| Material | Eg (eV) |
|---|---|
| antimony selenoiodide | 1.7 |
| CsAgPSe3 | 2.55 |
| Pb0.94Ge0.06Se | 0.28 |
| antimony selenobromide (SbSeBr) | 1.84 |
| Ga2Se3 (sphalerite) | 1.98 |
| Na4MgSi2Se6 | 2.85 |
| K2HgSnSe4 | 2.01 |
| CsCdDySe3 | 2.57 |
| LuMo6Se8 | 0 |
| copper manganese tin selenide (Cu2MnSnSe4) | 0.88 |